The conduction band of K2ZnTe2 lies about 3.0 eV above its valence band.

The energy gap is 10.8 eV in KF, against 3.34 eV in K10Zn4Ge4S17.

The energy gap of KCuLa2S6 is around 2.4 eV.

Take the energy gap of K2Sn2S8 to be about 2.16 eV.

The valence and conduction bands of K4Hf3Se14 are separated by 2.02 eV.

The conduction band of K2Cu2ThS4 lies 2.17 eV above its valence band.

K has an energy gap of 0 eV. It is a metal.

The conduction band of KCeSe4 lies approximately 1.59 eV above its valence band.

For K3Ta3Si2O13, the energy gap is 4.1 eV.